NaYbS2 is known to have a band gap of about 2.7 eV.

The valence and conduction bands of Na2HC3N3O3 are separated by 5.06 eV.